Measured properties

[experimental] TaTe2 (C2/m): unit cell = b = 3.65 Å
[experimental] NiH14SO11 (P212121): unit cell = a = 6.81 Å, b = 11.82 Å, c = 12.02 Å, 9.0 Å³ per atom
[experimental] EuPAu (P63/mmc): unit cell = a = 4.31 Å, c = 8.26 Å, 22.2 Å³ per atom
[experimental] SrGa2 (P6/mmm, powder): unit cell = a = 4.35 Å, c = 4.74 Å
[experimental] K2Sr(CrO4)2 (R-3m, powder, 298 K): unit cell = a = 5.68 Å, c = 21.03 Å
[experimental] ScRhGa (P63/mcm): unit cell = a = 9.12 Å
[experimental] RbScTe2O6 (P63mc, 293 K): unit cell = a = 5.84 Å, c = 11.78 Å
[experimental] Ba2ZnP2 (Ibam): unit cell = a = 6.76 Å, b = 13.11 Å, c = 6.38 Å
[experimental] VRhO4 (P42/mnm): unit cell = c = 2.92 Å
[experimental] Li2SnSe3 (Cc, 173 K): unit cell = 25.1 Å³ per atom
[experimental] NbAlNi2 (Fm-3m): unit cell = a = 5.97 Å
[experimental] KAuF6 (R-3m): unit cell = a = 7.5 Å, c = 7.32 Å
[experimental] KSiH3 (Pnma): unit cell = a = 8.8 Å, b = 5.42 Å, c = 6.82 Å, 16.3 Å³ per atom
[experimental] AsPO5 (P212121): unit cell = a = 4.54 Å, b = 8.17 Å, c = 8.42 Å, 11.1 Å³ per atom
[experimental] Ti0.9824La0.0176O2 (I41/amd, nanostructure): unit cell = a = 3.79 Å, c = 9.47 Å
[experimental] Er0.15Y1.85O3 (C2/m, nanostructure): unit cell = a = 13.9 Å, b = 3.5 Å, c = 8.62 Å
[experimental] NpS (Fm-3m, 300 K): unit cell = a = 5.53 Å
[experimental] Li (Im-3m, 293 K): unit cell = a = 3.51 Å, 21.6 Å³ per atom
[experimental] LaAs (Fm-3m): unit cell = a = 6.17 Å
[experimental] CuC2N7H6Cl (P21/c, 293 K): unit cell = 11.2 Å³ per atom
[experimental] BaCo4P4O18 (Pnma, 293 K): unit cell = a = 18.45 Å, b = 8.34 Å, c = 9.5 Å, 13.5 Å³ per atom
[experimental] CaMgSi2O6 (C2/c): unit cell = 11.0 Å³ per atom
[experimental] Zr0.94Sc0.06O1.97 (P21/c): unit cell = a = 5.16 Å, b = 5.21 Å, c = 5.31 Å
[experimental] SrBiO3 (P21/c): unit cell = a = 5.95 Å